Researchers measured GeBi2Te4 (R-3m, powder, 300 K) and found that its unit cell is a = 4.318 Å, c = 41.217 Å.
Researchers measured PaBr4 (I41/amd) and found that its unit cell is a = 8.824 Å, c = 7.957 Å, 30.98 Å³ per atom.